Sn₃Th is metallic, so its band gap is 0 eV.

Zirconium nickel tin has a 0.46 eV band gap.

SrZnSnS₄ has a 2.83 eV band gap.

It takes 1.71 eV to lift an electron across the band gap of SnS1.2Se0.8.